Band gap
- CuAgZnSnS₄: 1.4 eV
- InCuSnS₄: 1.52 eV
- Cu₃O₄V: 1.17 eV
- UCu₂Ge₂: 0 eV
- Cu2CdGeS0.8Se3.2: 1.45 eV
- CuH₃C₄IN: 2.28 eV
- Cu₃PS₃Se: 2.06 eV
- YCu₂: 0 eV
- Cu0.59Ga0.575Ge0.42S2: 2.41 eV
- Cu1.95Zn1.00Ge0.37Si0.64Se4: 1.78 eV